Some typical values of the band gap are 5.8 eV for SrO, 0 eV for SrIr₂, 3.75 eV for Sr₂CaTeO₆, 3.14 eV for SrLa₂Ti₃O₁₀, 0 eV for SrSn₄, 0 eV for SrPb₃, 0 eV for SrCu₂Sb₂, 5.88 eV for SrSi₂O₂N₂, 4.0 eV for SrBi₂Ta₂O₉ and 0.89 eV for Sr3.00N0.97O0.050Bi1.060.